| Material | $E_g$ (eV) |
|---|---|
| CaSnN2 | 2.3 |
| Ca2Si5N8 | 4.96 |
| Ca2P2O7 | 8.3 |
| CaIn2S4 | 1.98 |